Cu2.10Zn1.02Ge0.77Si0.20Se4
Band gap: 1.41 eV

zinc iodide (ZnI2)
Band gap: 4.75 eV

IrZn2
Band gap: 0 eV

Sr(ZnSb)2
Band gap: 0.27 eV

trizinc diphosphide
Band gap: 1.5 eV

PrZnAsO
Band gap: 1.9 eV

copper zinc tin selenide
Band gap: 1.0 eV

LaZnPO
Band gap: 1.5 eV

Zn3(PS4)2
Band gap: 3.3 eV

Zn4In2S7
Band gap: 2.79 eV